| formula | elastic constant C12 [GPa], lab-measured |
|---|---|
| MgSiO3 (Pbca) | 56 |